For CeNiIn₄, the bandgap is zero.

CePt₅ is a metallic conductor, and has no bandgap.

What is the bandgap of CeCrB₄? It has none, as it is a metal.

For cerium sesquitelluride, the bandgap is 1.2 eV.